PrNi2B2C
Band gap: 0 eV

Ni2Si
Band gap: 0 eV

ThNi2Al3
Band gap: 0 eV

Ni(CN)2
Band gap: 2.0 eV

CeNi2Ge2
Band gap: 0 eV

KNiF3
Band gap: 6.2 eV

NiBr2
Band gap: 3.5 eV

NiPSe3
Band gap: 1.2 eV

YbNi2
Band gap: 0 eV

CeNiAsO
Band gap: 0 eV